Band gap
- CuTe2I: 1.2 eV
- antimony triiodide (SbI3): 2.3 eV
- calcium indium sulfide: 1.98 eV
- silver indium oxide (AgInO2): 1.92 eV
- Li2In2SiSe6: 2.54 eV
- lithium indium oxide: 4.0 eV